K₆Sb₁₂O₁₈(SbS₃)₂ has a band gap of around 2.25 eV. For Mg3Sb1.2Bi0.8, Eg = 0.24 eV. Sb₄Cl₂O₅ has a band gap of approximately 3.4 eV. NaSb is a semiconductor with a band gap of 0.82 eV. For CuPbAsS₃, the band gap is 1.33 eV. The accepted value for the band gap of Ba₃FeS₄Cl is around 1.65 eV.